It takes approximately 1.08 eV to lift an electron across the band gap of tin monosulfide (SnS). The band gap in SnWO₄ (α) amounts to about 1.7 eV. AuSn is a metallic conductor, and has no band gap. What is the band gap of AuSn₂? It has none, as it is a metal. What is the band gap of Li₂HgSnSe₄? It is approximately 1.93 eV. Tin selenohypodiphosphate (Sn₂P₂Se₆) has a band gap of 1.73 eV. How wide is the band gap in Cs₂ZnSn₃Se₈? It's 2.12 eV. NaSnP has a 0.95 eV band gap. The band gap of Zr₅Sn₃ is 0 eV, as it is metallic. Tin(IV) selenide (SnSe₂) has a 1.0 eV band gap.